The band gap of K2ZnTe2 is 3.0 eV.

The accepted value for the band gap of PbGd2Te4 is 0.46 eV.

GaSe0.7Te0.3 is known to have a band gap of 1.79 eV.

IrTe2 is a metal (Eg = 0 eV).

VAl(TeO4)2 is characterized by a band gap of 2.9 eV.

For Ga2Te3, the band gap is approximately 1.1 eV.

The conduction band of MnZnTe2 lies 2.0 eV above its valence band.

The band gap of Li2TeS3 is 1.95 eV.

In2Mo6Te6 is a metal, with no band gap.

What is the band gap of AuTeI? It is 0.9 eV.